Cu2WS4
Band gap: 2.1 eV

CsCuCe2S6
Band gap: 2.0 eV

NaZrCuS3
Band gap: 1.4 eV

CeCu3Al2
Band gap: 0 eV